AuZn
Band gap: 0 eV

Au2Bi
Band gap: 0 eV

CaLiAu
Band gap: 0 eV

NaAu(IO3)4
Band gap: 2.6 eV

Au2Pb
Band gap: 0 eV

AuSe
Band gap: 0.6 eV

In2Au
Band gap: 0 eV

LuAu
Band gap: 0 eV

USnAu
Band gap: 0 eV

Au5Ba
Band gap: 0 eV